Cs₂AgBr₂I
Bandgap: 3.53 eV

Ag₂In₂SiSe₆
Bandgap: 1.68 eV

AgBiI₄
Bandgap: 1.72 eV

CrAg(PS₃)₂
Bandgap: 1.32 eV